Values from experiment

By experiment, one obtains for Ca5As2(NH)2 (Pbam, powder, UV-vis reflectance) a band gap of 2.0 eV.

By experiment, one obtains for SnSe2 (P-3m1, nanostructure, CdI2-type hexagonal, UV-vis-NIR absorption) a band gap of 1.3 eV.

By experiment, one obtains for AgBiS2 (Fm-3m, UV-Vis-NIR absorption, 295 K) a band gap of 1.0 eV.

By experiment, one obtains for SrLa2Ti3O10 (C222, powder, diffuse reflectance) a band gap of 3.1 eV.

Measurements on Pb5Sb4S11 (P21/c, powder, diffuse reflectance absorption edge) yield a band gap of 1.3 eV.

Measurements on Cd2GaAgS4 (Pmn21, optical absorption edge (at 250 cm-1 absorption coefficient), 297 K) yield a band gap of 2.3 eV.

Measurements on Zn0.25Mn0.75Ga2Se4 (I-4, temperature-dependent optical absorption, 0 K) yield a band gap of 2.5 eV.

By experiment, one obtains for CeO2 (Fm-3m, nanostructure, cubic fluorite, UV-vis spectroscopy) a band gap of 3.2 eV.

Measurements on BaMoO4 (I41/a, Urbach fit of absorption edge) yield a band gap of 4.4 eV.

Measurements on Se (P3221, film) yield a band gap of 1.8 eV.

By experiment, one obtains for Lu0.5Yb0.5VO4 (I41/amd, diffuse reflectance) a band gap of 3.7 eV.

Measurements on InSe (P63/mmc, as the energy of the lowest free exciton, at 17 K, by optical absorption, on a single crystal) yield a band gap of 1.3 eV.

By experiment, one obtains for Mo0.1W0.9S2 (P-6m2, 1 layer, scanning tunnelling spectroscopy, 300 K) a band gap of 2.4 eV.

Measurements on CuInS2 (I-42d, chalcopyrite, 300 K) yield a band gap of 1.5 eV.

By experiment, one obtains for In0.52Al0.48As (F-43m, cathodoluminescence, 4 K) a band gap of 1.5 eV.

Measurements on MnCdTe2 (F-43m, optical absorption edge, 293 K) yield a band gap of 2.1 eV.

Measurements on CuAl0.75Ga0.25O2 (R-3m, optical absorption) yield a band gap of 3.2 eV.

By experiment, one obtains for MgTe (F-43m, 2 K) a band gap of 3.7 eV.

By experiment, one obtains for Ba5Ta4O15 (P-3m1, powder, diffuse reflectance) a band gap of 4.5 eV.